Laboratory data

composition	Debye temperature (measured) [K]
OsB2 (Pmmn, ceramic, orthorhombic, calorimetric)	550
HfPd2Al (Fm-3m, cubic Heusler, calorimetric)	177